The band gap of Rh3Si5Y2 is 0 eV, as it is metallic.

Another example is KCeSiS4, with a band gap of around 2.68 eV.

How wide is the band gap in Si4P4Ru? It's 1.9 eV.

CaMgSi is a narrow-gap material. Its band gap is around 0.26 eV.